compound, source, unit cell
UGa5Co (P4/mmm), measured, "a = 4.233 Å, c = 6.723 Å, 17.21 Å³ per atom"
"C14H18GeI6N2 (Ccc2, 150 K)", measured, "a = 8.411 Å, b = 34.575 Å, c = 8.316 Å, 14.75 Å³ per atom"
"YH2C2O6 (C2221, 293 K)", measured, "a = 7.82 Å, b = 14.949 Å, c = 9.491 Å, 12.61 Å³ per atom"
"Al8Co17Cr17Cu8Fe17Ni33 (Fm-3m, fcc solid solution)", measured, a = 3.592 Å
Zr2Ni7 (C2/m), measured, 12.76 Å³ per atom
Ba2TiO4 (Pna21), measured, "a = 22.952 Å, b = 10.54 Å, c = 6.107 Å, 17.59 Å³ per atom"
"CsCuCl3 (P6522, distorted hexagonal perovskite)", measured, "a = 7.217 Å, c = 18.185 Å"
YbAl3B4O12 (R32), measured, "a = 9.251 Å, c = 7.189 Å, 8.88 Å³ per atom"
Lu2Ge2O7 (P43212), measured, "a = 6.728 Å, c = 12.225 Å"
"Mn3Ni2Si (Fd-3m, polycrystal)", measured, a = 10.756 Å
"La0.95Sr0.05CoO3 (R-3c, rhombohedral perovskite, 300 K)", measured, a = 5.386 Å
CsInI4 (P21/c), measured, 47.41 Å³ per atom
Nb3Pt0.5Au0.5 (Pm-3n), measured, a = 5.182 Å
"RbCuZrTe3 (Pnma, 293 K)", measured, "a = 10.951 Å, b = 4.134 Å, c = 16.074 Å"
SrSi1.9859Ga0.0141 (P4332), measured, a = 6.537 Å
I (Cmce), measured, "a = 7.27 Å, b = 4.79 Å, c = 9.793 Å, 42.63 Å³ per atom"
Nb3Rh (Pm-3n), measured, a = 5.132 Å
"C4H14Cl2NiN2O6 (P21/c, 120 K)", measured, b = 6.662 Å
"CdRe2H8C2S2N4O8 (P21/c, 292 K)", measured, 13.05 Å³ per atom
"KScAs2H2O8 (C2/c, 293 K)", measured, 13.69 Å³ per atom
"LuMnO3 (P63cm, 295 K)", measured, a = 6.038 Å
"CsK2YbP2O8 (P-3m1, 293 K)", measured, "a = 5.62 Å, c = 7.998 Å, 15.63 Å³ per atom"
"B13N2 (R-3m, 297 K)", measured, "a = 5.446 Å, c = 12.265 Å, 7.00 Å³ per atom"
CaIr2P2 (P3221), measured, "a = 6.61 Å, c = 7.031 Å"